Band gap
- Sr2ScO3CuSe: 2.95 eV
- SnPbO3: 2.8 eV
- C4H8N2O3: 4.95 eV
- LuFe2O4: 0.5 eV
- V2PbO6: 2.6 eV
- Co2GeO4: 3.16 eV